Laboratory data

K (Im-3m, 78 K) | lab-measured | unit cell a = 5.247 Å, 72.23 Å³ per atom
V5B6 (Cmmm) | lab-measured | unit cell a = 2.974 Å
RbHoSe2 (R-3m, 273 K) | lab-measured | unit cell a = 4.187 Å, c = 23.652 Å, 29.92 Å³ per atom
MgCO3 (R-3c) | lab-measured | unit cell a = 4.634 Å, c = 15.018 Å, 9.31 Å³ per atom
C10H10CuIO2P2 (C2, 103 K) | lab-measured | unit cell 12.50 Å³ per atom
Al13(CrSi)4 (F-43m) | lab-measured | unit cell a = 10.9 Å
Fe2H22S3O23 (P-1) | lab-measured | unit cell 9.18 Å³ per atom
Ni0.95Cu0.05O (Fm-3m, nanostructure) | lab-measured | unit cell a = 4.181 Å
Ga2Pt (Fm-3m, polycrystal) | lab-measured | unit cell a = 5.931 Å
Tm2SiO5 (P21/c) | lab-measured | unit cell 12.20 Å³ per atom
LaCuW2O8 (P-1) | lab-measured | unit cell 13.50 Å³ per atom
C16H8Br8GaS4Se8 (C2/c, 293 K) | lab-measured | unit cell a = 38.506 Å, b = 7.214 Å, c = 13.084 Å
H2C2SN (P21/c, 100 K) | lab-measured | unit cell 12.24 Å³ per atom
Ti5P4O20 (P212121, 293 K) | lab-measured | unit cell a = 7.456 Å, b = 12.812 Å, c = 14.447 Å, 11.90 Å³ per atom
BaP3H10C3NO9 (P-1, 293 K) | lab-measured | unit cell 10.11 Å³ per atom
H18PbC6I6N2 (P21/c, 173 K) | lab-measured | unit cell 16.12 Å³ per atom
NiFe1.6Al0.4O4 (Fd-3m) | lab-measured | unit cell a = 8.268 Å
PdCoO2 (R-3m, powder, delafossite 3R, hexagonal setting) | lab-measured | unit cell a = 2.831 Å, c = 17.746 Å
SrPO3F (P21/c, powder, 293 K) | lab-measured | unit cell a = 6.717 Å, b = 7.118 Å, c = 8.67 Å
NbSeF9 (R3) | lab-measured | unit cell a = 13.031 Å, c = 14.762 Å, 16.45 Å³ per atom
BPd2 (Pnnm) | lab-measured | unit cell a = 4.692 Å, b = 5.127 Å, c = 3.11 Å, 12.47 Å³ per atom
Zn0.8871Fe0.1129S (P63mc) | lab-measured | unit cell c = 6.268 Å
Tm5Pt2In4 (Pbam, polycrystal, 295 K) | lab-measured | unit cell a = 17.893 Å, b = 7.921 Å, c = 3.578 Å
Tm5Mg24 (I-43m) | lab-measured | unit cell a = 11.215 Å, 24.32 Å³ per atom
LiC12 (P6/mmm, powder) | lab-measured | unit cell a = 4.29 Å, c = 7.02 Å
CaMnSi (P4/nmm) | lab-measured | unit cell a = 4.181 Å, c = 7.143 Å, 20.81 Å³ per atom
Ba2ScReO6 (Fm-3m, powder, 300 K) | lab-measured | unit cell a = 8.162 Å
CoAl0.7Fe1.3O4 (Fd-3m) | lab-measured | unit cell a = 8.329 Å
ZrS2 (P-3m1, 290 K) | lab-measured | unit cell a = 3.664 Å
Fe1.4Co0.6MnSi (Fm-3m, L2_1 full Heusler, 300 K) | lab-measured | unit cell a = 5.658 Å
AsS (P21/c) | lab-measured | unit cell 24.90 Å³ per atom
CsNpCuS3 (Cmcm, 100 K) | lab-measured | unit cell a = 3.964 Å, b = 15.162 Å, c = 10.203 Å, 25.55 Å³ per atom